| Material | Band gap (eV) |
|---|---|
| SrZnSiSe₄ | 1.93 |
| BaTiSe₃ | 0.2 |